## Ti0.9Re0.1Si2 (P6222)
Lab-measured results
unit cell: a = 4.705 Å, c = 6.505 Å

## GaFeCo2 (Fm-3m)
Lab-measured results
unit cell: a = 5.737 Å, 11.80 Å³ per atom

## Ho2Si4N6C (P21/c, powder, monoclinic, pseudohexagonal cell, P21/c setting)
Lab-measured results
unit cell: a = 5.934 Å, b = 9.9 Å, c = 11.873 Å

## H3CO3 (P21/c, 100 K)
Lab-measured results
unit cell: 8.75 Å³ per atom

## VFe (Pm-3m, 295 K)
Lab-measured results
unit cell: a = 2.91 Å

## CsNdNb2O7 (Pmc21, powder, n=2 Dion-Jacobson layered perovskite, polar orthorhombic P21am, P21am setting, 300 K)
Lab-measured results
unit cell: a = 5.471 Å, b = 5.45 Å, c = 11.159 Å

## EuFe4As12 (Im-3, powder, filled skutterudite, 300 K)
Lab-measured results
unit cell: a = 8.337 Å

## ReH5C5BrNO4 (P-1, 293 K)
Lab-measured results
unit cell: 12.58 Å³ per atom